Nd2SO2 is a wide-gap material with a band gap of approximately 4.28 eV. How wide is the band gap in LiGaSiS4? It's around 4.11 eV. Another example is Sr2GeGa2S6O, with a band gap of about 3.15 eV. The band gap of CdS (wurtzite) is 2.42 eV. Another example is In2FeS4, with a band gap of about 1.38 eV. La0.92Bi1.08S3 has a 0.98 eV band gap.